Q: What refractive index has been measured for GaP (F-43m, at 600 nm)?
A: 3.3.

Task: give the experimental result for GaPO4 (P3121, in the basal plane).
Answer: refractive index 1.6

Task: give the experimental result for NaAlAsO4F (C2/c, at 589 nm, least principal value).
Answer: refractive index 1.6

Q: What refractive index has been measured for NaBe4SbO7 (P63mc, at 589 nm, along c)?
A: 1.8.

Q: What refractive index has been measured for Ca3(PO4)2 (R-3m, at 589 nm, along c)?
A: 1.7.

Task: give the experimental result for KLiSO4 (P63, powder, at 589 nm, in the basal plane).
Answer: refractive index 1.5

Task: give the experimental result for LiAlSi2O6 (C2/c, at 589 nm, middle principal value).
Answer: refractive index 1.7

Q: What refractive index has been measured for Be3Al2(SiO3)6 (P6/mcc, at 589 nm, in the basal plane)?
A: 1.6.

Task: give the experimental result for Zn(GaO2)2 (Fd-3m).
Answer: refractive index 1.9

Q: What refractive index has been measured for Si (Fd-3m, at 5500 nm, 295 K)?
A: 3.4.

Q: What refractive index has been measured for Fe2O3 (R-3c, at 656 nm, hematite (alpha), along c)?
A: 2.8.

Task: give the experimental result for Mg4Zn3O7 (Fm-3m, at 400 nm).
Answer: refractive index 1.9

Q: What refractive index has been measured for Al0.666Ga0.334N (P63mc, at 632.8 nm, wurtzite (hexagonal), in the basal plane)?
A: 2.2.

Task: give the experimental result for BaGa4Se7 (Pc, at 587.5 nm, least principal value, 298 K).
Answer: refractive index 2.6

Task: give the experimental result for CaSrBaF6 (Fm-3m, at 1539 nm).
Answer: refractive index 1.4

Q: What refractive index has been measured for MgScAlO4 (R-3m, at 1690 nm, in the basal plane)?
A: 1.8.